PbTe0.6Se0.35S0.05
Band gap: 0.31 eV

CFTS (Cu₂FeSnS₄)
Band gap: 1.5 eV

Rb₄GeP₄S₁₂
Band gap: 3.0 eV

HgSb₄S₈
Band gap: 1.68 eV

CdYb₂S₄
Band gap: 2.5 eV

In8S2.82Te12.18
Band gap: 1.12 eV